| Material | Band gap (eV) |
|---|---|
| BaZn(TeO3)Cl2 | 4.48 |
| LiBaF3 | 9.8 |
| BaS | 3.8 |
| BaMo6Se8 | 0 |
| BaSnS2 | 2.4 |
| Ba2Hf0.96Zr1.04S6 | 1.92 |